Values from experiment

[measured] WSSe (R3m, film, 1 layer, micro-photoluminescence peak, 295 K): optical gap = 1.77 eV
[measured] La0.54Y0.46H3 (Fm-3m, fit of optical transmission edge): optical gap = 2.25 eV
[measured] KZn2BCl2O3 (R32, UV absorption edge (193 nm)): optical gap = 6.42 eV
[measured] Sr0.582Ca0.388La0.03SnO3 (Pnma, film, Transmission and reflection): optical gap = 4.57 eV
[measured] WS2 (R3m, film, 1 layer, photoluminescence band centre): optical gap = 2.02 eV
[measured] Cs4Cd(BiCl6)2 (R-3m, powder, diffuse reflectance): optical gap = 3.33 eV
[measured] Cd0.96Bi0.04O (Fm-3m, film, optical absorption): optical gap = 2.62 eV
[measured] In1.995Hf0.005O3 (Ia-3, film, optical transmission): optical gap = 3.77 eV
[measured] ScN (Fm-3m, film, direct absorption onset): optical gap = 2.25 eV
[measured] Zn0.995Al0.005O (P63mc, doped, UV-visible transmission): optical gap = 3.53 eV
[measured] Cd0.99Lu0.01O (Fm-3m, film, UV-VIS absorption): optical gap = 2.69 eV
[measured] Bi2Se3 (R-3m, few layer, 6 layers, tetradymite-type, 6 quintuple layers, optical absorption): optical gap = 0.5 eV
[measured] La2Co2Se2O3 (I4/mmm, powder, absorption onset): optical gap = 1.4 eV
[measured] Cs2NaBiCl6 (Fm-3m, UV-vis absorption): optical gap = 3.42 eV
[measured] Cs2TeCl6 (Fm-3m, powder, optical absorption edge): optical gap = 2.51 eV
[measured] Ag2O (Pn-3m, roughly, from a Tauc plot that assumes an indirect gap, at an unstated temperature, by diffuse reflectance, on a powder): optical gap = 1.34 eV